| Crystal | Forbidden gap (eV) |
|---|---|
| Cd2GaAgS4 | 2.28 |
| CdIn2Se2S2 | 1.95 |
| KCdCO3F | 5.11 |
| cesium cadmium chloride | 4.75 |